Values from experiment

Experiment gives C8H5Cl2NO2S4 (P-1, 293 K) a unit cell of 14.67 Å³ per atom. Experiment gives K2ZrB2O6 (R-3m) a unit cell of a = 5.283 Å, c = 17.518 Å, 12.83 Å³ per atom. Experiments find that H3CO3 (P21/c, 100 K) has a unit cell of 8.74 Å³ per atom. Experiment gives Cu3Sb0.9Sn0.1S4 (I-42m, 300 K) a unit cell of a = 5.384 Å, c = 10.762 Å. Experiment gives Ba2ErTaO6 (Fm-3m) a unit cell of a = 8.422 Å. Experiments find that LuInCu4 (F-43m, polycrystal) has a unit cell of a = 7.149 Å. Experiments find that C4H5F2NO2 (P21/c, 293 K) has a unit cell of a = 9.27 Å, b = 5.338 Å, c = 10.816 Å. Experiment gives La2Sn1.8Co0.2O7 (Fd-3m, doped, cubic pyrochlore) a unit cell of a = 10.686 Å. Experiments find that Li3CeBi2 (P-3m1, 200 K) has a unit cell of a = 4.679 Å, c = 7.478 Å, 23.63 Å³ per atom. Experiment gives NbCoSn (F-43m) a unit cell of a = 5.947 Å, 17.53 Å³ per atom. Experiments find that LaAg0.8Au0.2Sb2 (P4/nmm, tetragonal ZrCuSi2-type) has a unit cell of a = 4.399 Å, c = 10.767 Å. Experiment gives LaVO4 (P21/c, powder) a unit cell of b = 7.283 Å.